The band gap of Eu₂ZnGe₂S₆O (2.35 eV) is narrower than that of Sr₂ZnGe₂OS₆ (3.3 eV).

Ge₅Ir₃La₂ is metallic, so its band gap is 0 eV.

The conduction band of SrGeOS₂ lies 3.9 eV above its valence band.

Ba₃S(GeOS₃) is a wide-gap material with a band gap of approximately 3.63 eV.

MgGeO₃ has a band gap of around 5.68 eV.

The band gap in Ag₂BaGeS₄ amounts to 2.12 eV.

The band gap of Cu₂HgGeS₄ is approximately 1.6 eV.

Ge₁₂Pt₄Th is a metal, with no band gap.

GeIrZr is a metal (Eg = 0 eV).